Table 8. Band-gap energy of some solids
Material	E_g (eV)
CsSnCl2.7Br0.3	2.71
cadmium(II) bromide	4.5
potassium tetrabromopalladate	1.82
mercury(II) bromide	3.6
BiOBr0.875I0.125	2.0
bismuth monobromide	0.22
DyOBr	5.41
potassium hexabromotellurate(IV) (K2TeBr6)	2.17
Cs2SnCl4.86Br1.14	4.03
caesium cadmium bromide	4.1